Measured properties

composition, source, unit cell
PuRh3 (Pm-3m), lab-measured, "a = 4.04 Å, 16.5 Å³ per atom"
"LaPtGe (I41md, powder)", lab-measured, "a = 4.27 Å, c = 14.96 Å"
"CsMnP (P4/nmm, powder, 295 K)", lab-measured, c = 8.79 Å
YCuMo2O8 (Pbca), lab-measured, "a = 9.7 Å, b = 14.53 Å, c = 10.16 Å, 14.9 Å³ per atom"
"Ag0.149Pd0.851 (Fm-3m, 138 nm)", lab-measured, a = 3.93 Å
Sc6WO12 (R-3), lab-measured, "a = 9.32 Å, c = 8.82 Å, 11.6 Å³ per atom"
Sr3MnRuO7 (I4/mmm), lab-measured, "a = 3.9 Å, c = 20.13 Å"
RbGa2P5O16 (Pc), lab-measured, 13.4 Å³ per atom
"Cs2NaSmCl6 (Fm-3m, powder)", lab-measured, a = 10.83 Å
"CeFe4P12 (Im-3, filled skutterudite, cubic, 150 K)", lab-measured, a = 7.79 Å
CdO2H0.24 (Pa-3), lab-measured, a = 5.27 Å
"K2Hf3OF12 (R-3m, 293 K)", lab-measured, "a = 7.65 Å, c = 28.8 Å, 13.5 Å³ per atom"
"Ba3Al3P5 (R-3c, 200 K)", lab-measured, "a = 14.59 Å, c = 28.99 Å, 27.0 Å³ per atom"
NaMgH3 (Pnma), lab-measured, "a = 5.46 Å, b = 7.7 Å, c = 5.41 Å, 11.4 Å³ per atom"
SiO2 (P42/mnm), lab-measured, "a = 4.18 Å, c = 2.67 Å, 7.8 Å³ per atom"
"K2IrBr6 (Fm-3m, 250 K)", lab-measured, a = 10.28 Å
HoS (Fm-3m), lab-measured, "a = 5.46 Å, 20.4 Å³ per atom"
"Dy3Sc2Al3O12 (Ia-3d, powder, 295 K)", lab-measured, a = 12.36 Å
Te2AuI (Pmma), lab-measured, "a = 12.58 Å, b = 4.06 Å, c = 4.74 Å, 30.2 Å³ per atom"
"Sr3CoIrO6 (R-3c, powder, 4 K)", lab-measured, "a = 9.6 Å, c = 11.14 Å"
Cs20Si3Sn8O12 (Cc), lab-measured, 32.6 Å³ per atom
Bi0.6Y0.4VO4 (I41/amd), lab-measured, a = 7.22 Å
Mg3Pt (P63/mmc), lab-measured, "a = 4.58 Å, c = 8.32 Å, 18.9 Å³ per atom"
"Mg0.84Cu0.16Al2O4 (Fd-3m, cubic spinel, 300 K)", lab-measured, a = 8.08 Å